SrCuSF's forbidden gap is 3.1 eV. Sn3Se5S is a semiconductor whose forbidden gap is about 1.41 eV. ZnTm2S4 is a wide-gap material whose forbidden gap is 3.6 eV. TaS3 is a narrow-gap material. Its forbidden gap is around 0.14 eV. Y2S3 is a semiconductor. Its forbidden gap is 2.58 eV. SnIn4S8 is a semiconductor with a forbidden gap of 2.0 eV. As4S4 has a wider forbidden gap (2.5 eV) than AgCdAsS3 (2.2 eV). With a forbidden gap of about 4.15 eV, LiGaS2 is a wide-gap material. BPS4 is known to have a forbidden gap of approximately 3.3 eV.